$E_g$(LiCu3TiS4) = 2.23 eV. Ti3N4 has a 0.93 eV bandgap. Rb1.56Ni0.78Ti7.22O16 is characterized by a bandgap of 2.45 eV. ZrTiO4 is known to have a bandgap of around 3.65 eV.